The valence and conduction bands of AgSb0.3Bi2.7S5 are separated by around 0.6 eV. TlBiP2S6 is known to have a band gap of 1.81 eV. The accepted value for the band gap of Cs4Cd(BiCl6)2 is approximately 3.2 eV. For Cs2NaBiCl6, the band gap is 3.42 eV.